Table 4. Band gap of some solids
Material	Eg (eV)
K2Au2SnS4	2.78
Li2SrTa2O7	3.9